Laboratory data

[measured] MoTe2 (P63/mmc, at 15 K, by nuclear magnetic resonance, on a powder): magnetic order = none
[measured] AlTm (Pbcm, at 4.2 K, by magnetisation measurements): magnetic order = antiferromagnetic
[measured] FeGeO3 (C2/c, at 4 K, by neutron diffraction, on a powder): magnetic order = antiferromagnetic
[measured] TbFeAsO (P4/nmm, of the Fe moments, a spin-density wave, from the resistivity, at low temperature, for Fe): magnetic order = antiferromagnetic